Band gap
- Sr2YTaO6: 4.7 eV
- RbTb2CuSe4: 1.62 eV
- Cu3TbS3: 1.62 eV
- SrTb2S4: 2.88 eV
- Tb2Al3Si2: 0 eV
- Tb2O3: 3.8 eV
- PbTb2Te4: 0.49 eV
- Tc3W2: 0 eV
- Mo0.5Tc0.5: 0 eV
- Be22Tc: 0 eV